- C4H3N5 (P21/c, 295 K): unit cell (measured) 10.8 Å³ per atom
- NaCa9CoP7O28 (R3c): unit cell (measured) a = 10.35 Å, c = 37.07 Å, 12.5 Å³ per atom
- C24H14N4NiO8 (C2/c, 293 K): unit cell (measured) 11.2 Å³ per atom
- CuNiSbS3 (P212121): unit cell (measured) a = 4.9 Å, b = 7.42 Å, c = 12.51 Å
- HgSe (F-43m): unit cell (measured) a = 6.08 Å, 28.1 Å³ per atom
- C3H8O2NCl (P21/c, 173 K): unit cell (measured) 9.7 Å³ per atom
- As4S4 (P21/c, pararealgar, monoclinic P2_1/c): unit cell (measured) a = 9.91 Å, b = 9.65 Å, c = 8.5 Å
- LiFeSi2O6 (P21/c, 100 K): unit cell (measured) 10.3 Å³ per atom
- Eu2Ge2Se5 (P21/c): unit cell (measured) 26.1 Å³ per atom
- HfGe (Pnma, polycrystal): unit cell (measured) a = 7.07 Å
- Zn0.85Mg0.15O (P63mc, wurtzite, 300 K): unit cell (measured) a = 3.25 Å
- In4Te3 (Pnnm): unit cell (measured) b = 15.62 Å
- Ba4Ru3O10 (Cmce, 300 K): unit cell (measured) b = 13.26 Å
- Er2FeC4 (Ibam, polycrystal): unit cell (measured) b = 9.43 Å
- Zn0.8871Fe0.1129S (P63mc): unit cell (measured) c = 6.27 Å
- C2H6O5N8 (P-1, 173 K): unit cell (measured) 9.7 Å³ per atom